Laboratory data

- ZrO2 (P42/nmc, nanostructure): Sc2O3 content (±1 mol%) at which the pseudo-fluorite axial ratio c/a of tetragonal ZrO2, which falls steadily as Sc replaces Zr, reaches 1 at room temperature (t' to t'' boundary): value (experimental) 9 mol% Sc2O3
- ZrO2 (P42/nmc, nanostructure): Sc2O3 content (±1 mol%) at which the oxygen displacement along c in tetragonal ZrO2, which shrinks as Sc replaces Zr, vanishes at room temperature (tetragonal t'' to cubic boundary): value (experimental) 12 mol% Sc2O3